CsTaN2
Band gap: 2.2 eV

chromium(III) tantalate
Band gap: 2.82 eV

PtTa
Band gap: 0 eV

Y2Ta2O5N2
Band gap: 2.2 eV